Reported measurements

compound & method & unit cell \\
\hline
BaZnSbF (P4/nmm, 293 K) & experiment & a = 4.438 Å, c = 9.779 Å, 24.08 Å³ per atom \\
NaGaO2 (Pna21) & experiment & a = 5.498 Å, b = 7.206 Å, c = 5.298 Å, 13.12 Å³ per atom \\
BiAuBr6 (P-1) & experiment & 31.30 Å³ per atom \\
BAsH4NO4F (Cc, 293 K) & experiment & 9.57 Å³ per atom \\
LiAlSiH2O5 (Pna21) & experiment & a = 10.313 Å, b = 8.194 Å, c = 4.993 Å, 10.55 Å³ per atom \\
C3H9NBr2 (P21/c, 296 K) & experiment & 11.78 Å³ per atom \\
Cs3P11H9N3 (P21/c) & experiment & 20.05 Å³ per atom \\
Sr3SiO5 (P4/ncc) & experiment & a = 6.934 Å, c = 10.72 Å, 14.32 Å³ per atom \\
HfS2 (P-3m1, 1T) & experiment & a = 3.63 Å, c = 5.854 Å \\
NaCrS2 (R-3m) & experiment & a = 3.534 Å, c = 19.49 Å, 17.57 Å³ per atom \\
EuFe2As2 (I4/mmm, powder, tetragonal ThCr2Si2 type, 300 K) & experiment & a = 3.916 Å, c = 12.052 Å \\
C10H10CuIO2P2 (C2, 103 K) & experiment & 12.50 Å³ per atom \\
Ca5Ir3O12 (P-62m, powder) & experiment & a = 9.427 Å, c = 3.195 Å \\
Pd0.472Cu0.528 (Fm-3m) & experiment & a = 3.759 Å \\
BaHo2CuO5 (Pnma) & experiment & a = 12.182 Å, b = 5.663 Å, c = 7.134 Å, 13.67 Å³ per atom \\
NH16Sn3C6P2O10 (P-1, 110 K) & experiment & 10.49 Å³ per atom \\